Table 8. Band gap of some solids
Material	E_g (eV)
CuAlGeSe4	2.25
EuErCuSe3	1.79
YbCu2Ge2	0
Sm2CuO4	1.2